Values from experiment

## HgH5C2PO3 (P21/c, 293 K)
Measured results
unit cell: 10.56 Å³ per atom